Values from experiment

In the laboratory, NaNiO2 (C2/m, powder) shows a unit cell of a = 5.32 Å, b = 2.84 Å, c = 5.58 Å.
According to lab measurements, YbAl2 (Fd-3m, powder) has a unit cell of a = 7.88 Å.
According to lab measurements, CaMgAsO4F (C2/c) has a unit cell of a = 6.68 Å, b = 8.95 Å.
According to lab measurements, SmRuAsO (P4/nmm, powder, ZrCuSiAs type, tetragonal, 300 K) has a unit cell of a = 4.05 Å, c = 8.19 Å.
In the laboratory, DySiPt (Pnma) shows a unit cell of a = 6.95 Å, b = 4.25 Å, c = 7.42 Å, 18.3 Å³ per atom.
In the laboratory, RbReF6 (R-3, powder) shows a unit cell of a = 7.64 Å.
According to lab measurements, Ba3Y0.999Lu2.998Bi0.003O9 (R3) has a unit cell of a = 6 Å, c = 24.9 Å.
In the laboratory, PdSn4 (Aea2, 298 K) shows a unit cell of a = 6.39 Å, b = 6.44 Å, c = 11.45 Å.